For BiOBr0.875I0.125, the bandgap is 2.0 eV.

The accepted value for the bandgap of Bi₂InTaO₇ is around 2.81 eV.

What is the bandgap of NaBiO₃? It is 2.6 eV.

Another example is LiBi₄Nb₃O₁₄, with a bandgap of 3.0 eV.

What is the bandgap of BiB₂O₄F? It is 4.43 eV.

For Cs₃Bi₂I₆Br₃, the bandgap is about 2.05 eV.